With a band gap of 3.72 eV, NdVO₄ (zircon) is a wide-gap material. Ti0.9688V0.0312O2 (Eg = 3.22 eV) is a wide-gap material. For TaV₂, the band gap is zero. ZrV₂ has a band gap of 0 eV. It is a metal. For V₃N, the band gap is zero. HfV₂ is metallic, so its band gap is 0 eV.